Table 7. Band-gap energy of some solids
Material	$E_g$ (eV)
Zn5CdSe6	2.43
LiZnN	1.98
CsDyZnS3	3.84
Mn0.47Zn0.53SiN2	3.8
ZnS2	2.7
Cu2ZnSiSe4	2.2
Zn0.88Mn0.12Te	2.32
BaSrZnWO6	3.5
LaZn	0
Zn3In2S6	2.81